Some typical values of the band gap are 0 eV for SmMo6S8, 3.6 eV for SrSi6N8, 1.5 eV for YN and 8.12 eV for NH4Be2BO3F2.